CsGaSe3 has a band gap of 2.17 eV. With a band gap of about 1.89 eV, Ga0.85In0.15Se is a semiconductor.